Some typical values of the band gap are 3.0 eV for Cs2In2Cl6, 0.89 eV for Cu0.55Ag0.4InTe2, 1.99 eV for In0.4Ga1.6HgSe4, 1.89 eV for In0.8Ga1.2HgSe4, 1.43 eV for Cu3Cd2In3S8, 0 eV for InPd, 2.3 eV for Al0.9In1.1Se3, 0.58 eV for In0.7Ga0.3As, 1.2 eV for InCuSeS and 2.2 eV for Al0.66In1.34Se3.